Measured properties

In the laboratory, CaSiSnO5 (C2/c, to a triclinic structure) shows a transition pressure of 4.95 GPa.